Take the forbidden gap of BaFe1.79Se3 to be 0.3 eV.

What is the forbidden gap of FeTi? It has none, as it is a metal.

The forbidden gap of FeSi4P4 is 1.18 eV.

TaFe2 is a metal (Eg = 0 eV).

Ba3FeS4Cl is a semiconductor whose forbidden gap is approximately 1.65 eV.

FeAsSe is a semiconductor with a forbidden gap of approximately 0.6 eV.

Y2Fe14B is a metal, with no forbidden gap.

Take the forbidden gap of LiFeP2O7 to be 2.58 eV.

With a forbidden gap of about 2.2 eV, Sr3Fe2Cl2O5 is a semiconductor.

For Fe2SiS4, the forbidden gap is around 1.54 eV.